SnO2 (P42/mnm) by measurement -> mean speed of sound 4.3 km/s
SrNd2Al2O7 (I4/mmm, polycrystal, 99% dense) by measurement -> mean speed of sound 4.6 km/s